Another example is BiAgOS, with a band gap of 1.5 eV.

The band gap in AgGaTe2 amounts to 1.32 eV.

How wide is the band gap in AgZnPS4? It's 2.76 eV.

The conduction band of AgPbBiSe3 lies about 0.48 eV above its valence band.

The band gap of Ag2CO3 is around 2.5 eV.

The band gap of Ag2SnTe3 (0.08 eV) is narrower than that of Ag6HgSiSe6 (1.0 eV).

It takes about 1.8 eV to lift an electron across the band gap of Ag2CrO4.

Pb10Ag3Sb11S28 and Ag2Mo3Te3O16 have band gaps of 1.39 and 2.85 eV, respectively.